The forbidden gap of ZnYb₂S₄ is about 2.5 eV. YbPd₂Sn is a metal, with no forbidden gap. What is the forbidden gap of YbAlB₄? It has none, as it is a metal. YbMo₆Se₈ is metallic, so its forbidden gap is 0 eV.